Table 6. Band gap of some solids
Material	E_g (eV)
CuInGeSe4	1.26
Cu0.645Ga0.615Ge0.38S2	2.28
Cu2I2Se6	1.95
Nb0.78Ta0.22CuO3	1.97
KCuCe2S6	1.8
CuGa3S5	2.4